Cd4P2Cl3
Bandgap: 2.21 eV

InPS4
Bandgap: 3.44 eV

Na3InP2
Bandgap: 1.37 eV

Pa
Bandgap: 0 eV

Pb0.97Ge0.03Se
Bandgap: 0.25 eV

Pb2WO5 (C2/m)
Bandgap: 3.9 eV

Tl4PbTe3
Bandgap: 0.19 eV

Pb2GeSe4
Bandgap: 1.42 eV

PbClF
Bandgap: 5.2 eV

CsPbBr0.9Cl2.1
Bandgap: 2.72 eV